GdPdBi (E_g = 0.08 eV) is a narrow-gap material.

The band gap of CePdAl3 is 0 eV, as it is metallic.

What is the band gap of P3Pd7? It has none, as it is a metal.

UPd2Sn is metallic, so its band gap is 0 eV.